Laboratory data

compound	unit cell (measured)
IrGe4 (P3121, 290 K)	a = 6.197 Å, c = 7.765 Å
TlH4NCl4 (I41/a)	a = 7.005 Å, c = 15.672 Å, 19.23 Å³ per atom
Na11Zn2Sb5 (P-1, triclinic, 100 K)	a = 8.874 Å, b = 10.641 Å, c = 11.428 Å
TbAs (Fm-3m)	a = 5.824 Å
AgSbTe2 (Fm-3m)	a = 6.079 Å
NaV2O5 (Pmn21)	a = 3.611 Å, b = 4.797 Å, c = 11.318 Å, 12.25 Å³ per atom
(Ta0.25Ti0.75)3Al0.77C2 (P63/mmc)	a = 3.095 Å, c = 18.585 Å
Lu2V2O7 (Fd-3m, powder)	a = 9.94 Å
Al4.73Li1.27F0.17O7.65 (Fd-3m)	a = 7.922 Å
LiHC2O2 (P-1, 120 K)	9.79 Å³ per atom
ZrSiO4 (I41/amd)	a = 6.617 Å, c = 5.989 Å, 10.93 Å³ per atom
CeCu2.2Si2 (I4/mmm)	a = 4.1 Å, c = 9.91 Å
C17H24CoN14 (C2/c, 296 K)	9.71 Å³ per atom
Th2Zn (I4/mcm)	a = 7.614 Å, c = 5.658 Å, 27.33 Å³ per atom
UPb3 (Pm-3m, polycrystal, 295 K)	a = 4.793 Å
Cd2P6O17 (P21/c)	14.00 Å³ per atom